How wide is the band gap in CdYb₂S₄? It's 2.5 eV.

What is the band gap of lanthanum sesquisulfide? It is around 2.8 eV.

Indium monosulfide (InS) ($E_g$ = 1.9 eV) is a semiconductor.

The band gap of tungsten disulphide (WS₂) (1.35 eV) is narrower than that of SrGe₂O₃S₂ (3.73 eV).

Take the band gap of AgCdAsS₃ to be 2.2 eV.

Europium(II) sulfide (EuS) is a semiconductor with a band gap of 1.65 eV.

Zn0.07Cd0.93S is characterized by a band gap of about 2.5 eV.

$E_g$(mercury thiogallate (HgGa₂S₄)) = 2.84 eV.

Consider thallium(I) sulfide (Tl₂S), which has a band gap of 1.2 eV.